Pt (Fm-3m, surface, (110) face, fcc) by measurement -> work function 5.35 eV